Potassium pentadecaphosphide possesses a band gap of around 1.8 eV.

How wide is the band gap in KInSnS4? It's 2.3 eV.

Another example is KBiP2S6, with a band gap of 2.3 eV.

KHgC4 is a metallic conductor, and has no band gap.